Copper(II) orthovanadate is a semiconductor. Its gap is 2.0 eV. The valence and conduction bands of Ba₃(VO₄)₂ are separated by 3.8 eV.